Experimental results

composition, source, unit cell
Ce (Fm-3m), measured, "a = 5.161 Å, 34.37 Å³ per atom"
Zr2.004Al2.981Ti0.015 (Fdd2), measured, "a = 9.589 Å, b = 13.946 Å, c = 5.578 Å"
Rb2Na4Co2O5 (P42/mnm), measured, "a = 6.476 Å, c = 10.211 Å"
Cs6AlSb3 (P21/m), measured, 44.02 Å³ per atom
"CoSb3 (Im-3, ceramic, skutterudite)", measured, a = 9.036 Å
C6H9O2N3 (P21), measured, 8.97 Å³ per atom
SO3 (P21/c), measured, "a = 6.2 Å, b = 4.06 Å, c = 9.31 Å"
Rb2FeH2C5N6O2 (C2/c), measured, 16.86 Å³ per atom
MnSnC5Cl3O5 (P21/c), measured, 20.69 Å³ per atom
"Tb5Ni2In4 (Pbam, powder, 130 K)", measured, a = 7.907 Å
NbSe3 (P21/m), measured, 21.39 Å³ per atom
"Nb2Co4O9 (P-3c1, 297 K)", measured, "a = 5.174 Å, c = 14.146 Å, 10.93 Å³ per atom"
"Cu0.6Zn0.4Fe2O4 (Fd-3m, powder, cubic spinel)", measured, a = 8.438 Å
ThSi2 (P6/mmm), measured, "a = 4.136 Å, c = 4.126 Å, 20.38 Å³ per atom"
CeVO4 (I41/amd), measured, "a = 7.383 Å, c = 6.485 Å, 14.73 Å³ per atom"
"CeIrIn5 (P4/mmm, powder)", measured, "a = 4.668 Å, c = 7.515 Å"
"Na3Fe(PO4)2 (C2/c, powder, monoclinic, 300 K)", measured, "a = 9.071 Å, b = 5.032 Å, c = 13.868 Å"
Ti2CO (Fm-3m), measured, a = 4.299 Å
"Cr0.38Al0.62N (Fm-3m, film)", measured, a = 4.101 Å
"(CH3NH3)2WCl6 (R-3m, 298 K)", measured, c = 21.975 Å
"CaCrO3 (Pnma, powder, 295 K)", measured, b = 7.487 Å
ZnMoO4 (P-1), measured, 14.27 Å³ per atom
"H9C5NO3 (P21/c, 150 K)", measured, 9.24 Å³ per atom
"NdFeO3 (Pnma, powder)", measured, "a = 5.584 Å, b = 7.764 Å, c = 5.453 Å"